The accepted value for the forbidden gap of SnS is 1.08 eV.

The conduction band of Cu2ZnSnS1.84Se2.16 lies about 1.27 eV above its valence band.

The valence and conduction bands of BaGa2SnSe6 are separated by around 1.95 eV.

UPt2Sn is metallic, so its forbidden gap is 0 eV.

SbSn has a forbidden gap of 0 eV. It is a metal.

The forbidden gap in SnS1.7Se0.3 amounts to around 1.87 eV.